The band gap of Cu₄SnS₄ (0.92 eV) is narrower than that of CsEuAsS₃ (2.0 eV).